Band gap
- LaS0.108Se0.892F: 2.23 eV
- barium difluoride (BaF2): 10.59 eV
- LaS0.513Se0.487F: 2.35 eV
- Cs2AgF4: 2.2 eV
- indium fluoride (InF3): 8.2 eV
- zinc difluoride (ZnF2): 7.0 eV
- rubidium calcium trifluoride (RbCaF3): 10.9 eV
- K3WO3F3: 4.3 eV
- potassium nickel trifluoride (KNiF3): 6.2 eV
- C20H6F12N2S2: 2.91 eV